Table 2. Bandgap of some solids
Material	Eg (eV)
Rh3Te4	0
Bi2Te1.6S1.4	0.2
La2Te3	1.4
TmTe	0.3
CdTeO3	3.9
Te2P2O9	4.3
CuTeCl	1.4
Sr2CdTeO6	3.8
Bi2Te1.584S1.416	0.2
Pd3Te	0